ZnV2O6
Forbidden gap: 2.09 eV

YVO4
Forbidden gap: 3.7 eV

ScV0.5P0.5O4
Forbidden gap: 3.46 eV

VN
Forbidden gap: 0 eV

V3Pb
Forbidden gap: 0 eV

TmVO4
Forbidden gap: 3.7 eV

NdVO4 (zircon)
Forbidden gap: 3.72 eV

VAl3
Forbidden gap: 0 eV

VS4
Forbidden gap: 1.0 eV

K2V3O8
Forbidden gap: 0.5 eV